Laboratory data

CsNiCl3 (P63/mmc, 295 K): Rise in stress along [0001] per unit tensile strain along [0001] with the basal plane held unstrained (stiffness C33, not Young's modulus), at 295 K; uncertainty 0.12 | measured | value 6.25 1e11 dyn/cm2